Magnesium thioaluminate (MgAl2S4) is a wide-gap material. Its gap is 4.14 eV. How wide is the gap in calcium thioaluminate? It's approximately 4.63 eV. Ir6In32S21 is known to have a gap of about 1.48 eV. Na2In2SiS6 is a wide-gap material whose gap is approximately 3.27 eV. For Cu3GdS3, the gap is around 1.62 eV. Take the gap of Cu2ZnGeS4 (orthorhombic) to be approximately 2.1 eV. Manganese thiogallate possesses a gap of 3.47 eV. The valence and conduction bands of neodymium sesquisulfide (Nd2S3) are separated by approximately 2.65 eV. The gap of cobalt antimony sulfide is 0.69 eV. PbGa4S7 is a wide-gap material. Its gap is about 3.08 eV.